Ga4SnS7
Gap: 3.1 eV

CoSn
Gap: 0 eV